It takes about 2.2 eV to lift an electron across the band gap of Sr3Fe2Cl2O5. The valence and conduction bands of Sr5Nb4O15 are separated by 4.04 eV. SrC6 is a metal (Eg = 0 eV). Ba0.35Sr0.65Si2 possesses a band gap of about 1.15 eV.